Li₃GaN₂ ($E_g$ = 4.15 eV) is a wide-gap material.

CaAlSiN₃ has a wider band gap (4.91 eV) than (NH₄)₂PtI₆ (1.36 eV).

Take the band gap of MnAs₃H₄S₆N to be 2.08 eV.

Ba₃N is a metal ($E_g$ = 0 eV).

For MgSnN₂, the band gap is 2.3 eV.

SrSiN₂ is known to have a band gap of approximately 4.2 eV.

For Zn₂NCl, $E_g$ = 3.21 eV.

What is the band gap of Sn₃N₄? It is 1.55 eV.

It takes 4.32 eV to lift an electron across the band gap of ZnCN₂.